K(NiSe)2 has no energy gap: it is a metal.

TlFeSe2 exhibits an energy gap of approximately 0.68 eV.